GaSe0.32Te0.68 is a semiconductor whose energy gap is approximately 1.77 eV.

With an energy gap of 1.15 eV, Ga2Se0.3Te2.7 is a semiconductor.